Eg(Rb₄GeP₄Se₁₂) = 2.0 eV. Consider InP, which has a band gap of around 1.35 eV. The band gap in SiP₂ amounts to 2.0 eV. Another example is Na₃PS₄, with a band gap of 4.05 eV. It takes 2.0 eV to lift an electron across the band gap of BP. The conduction band of ZnGeP₂ lies around 2.2 eV above its valence band.